CsHgNCl2O3
Band gap: 3.1 eV

Zn2NCl
Band gap: 3.21 eV